The accepted value for the band gap of Cs₂Au₂I₆ is 1.31 eV. For Ag₃AuTe₂, the band gap is 0.58 eV. AsI₃ (Eg = 2.08 eV) is a semiconductor. ZnGeAs₂ is a semiconductor whose band gap is 1.15 eV.